GeNb₂ has no band gap: it is a metal. Take the band gap of Na₈Sn₂(Ge₂S₆)₂ to be around 2.06 eV. GeBi₄Te₇ is a narrow-gap material whose band gap is 0.21 eV. The band gap of Y₃Os₄Ge₁₃ is 0 eV, as it is metallic. FeGe has a band gap of 0 eV. It is a metal. Eg(GeTe) = 0.7 eV.